Some typical values of the energy gap are 0.95 eV for Cs2AgTlBr6, 1.1 eV for AgTlS2, 3.31 eV for silver sulphite, 0 eV for PuAl2, 0.42 eV for FeGa2.724Al0.276, 4.56 eV for Y4AlSiNO8, 3.5 eV for CsAl0.33W1.67O6, 2.67 eV for copper aluminum diselenide, 1.8 eV for Al0.08In1.92Se3 and 2.2 eV for Al5C3N.